Bandgap
- Ir2Lu: 0 eV
- Nb3Ir: 0 eV
- Ce2IrIn8: 0 eV
- Ir5Th: 0 eV
- barium iridate: 0.15 eV
- GeIrTi: 0 eV
- IrMo3: 0 eV
- Ba8Al2IrO14: 0.7 eV
- Sr3Ir4Sn13: 0 eV
- potassium iodate (KIO3): 4.02 eV